Table 5. Band gap of some solids
Material	Eg (eV)
MnO₂ (β)	0.26
Bi₁₂O₁₅Cl₆	2.54
Sr₃Sc₂Cu₂S₂O₅	3.14
Lu₂NiMnO₆	1.56
ZrO₂	5.8
PrCrO₃	3.2